| Material | Bandgap (eV) |
|---|---|
| YVO₃ | 1.7 |
| CuY | 0 |
| RhY₃ | 0 |
| Cu₃YS₃ | 1.78 |
| YPd₂Si₂ | 0 |
| Y₃Ni | 0 |
| Y₂Fe₁₄B | 0 |
| CsHgYSe₃ | 2.54 |
| YMg₂Cu₉ | 0 |
| YMnO₃ | 1.28 |